Some typical values of the band gap are 0.64 eV for Ca₅In₂Sb₆, 0.43 eV for Ca₅Ga₂Sb₆, 3.85 eV for CaSe, 3.44 eV for Ca0.98Mg0.02TiO3, 7.0 eV for CaO and 2.59 eV for Ca₅Mg₄(VO₄)₆.